| Material | Band gap (eV) |
|---|---|
| Zn₄In₂S₇ | 2.79 |
| indium sulfide | 2.0 |
| Cu2GeS0.6Se2.4 | 1.07 |
| OsSbS | 1.2 |
| MgEr₂S₄ | 2.38 |
| SnS1.7Se0.3 | 1.87 |
| K₂SnAs₂S₆ | 1.89 |
| In8S2.82Te12.18 | 1.12 |
| Cs₂Sb₂Sn₃S₁₀ | 2.34 |
| BaHf0.45Zr0.55S3 | 1.88 |